Experimental results

NdGaO3 (Pnma, 77 K) | lab-measured | shear modulus 92.4 GPa